| Crystal | E_g (eV) |
|---|---|
| Tl6SI4 | 2.04 |
| AuTl | 0 |
| TlSbP2Se6 | 1.68 |
| Tl2Hg3Se4 | 1.57 |